The band gap is 1.9 eV for Sm4Se3O4, 0.42 eV for Na2IrO3, 2.59 eV for Bi5O7I and 4.6 eV for Nd2O3.